E_g(zinc metavanadate (ZnV2O6)) = 2.09 eV. With a forbidden gap of 0.6 eV, vanadium sesquioxide is a semiconductor.